Band gap
- MgCu₂O₃: 1.0 eV
- Mg(SbO₃)₂: 4.05 eV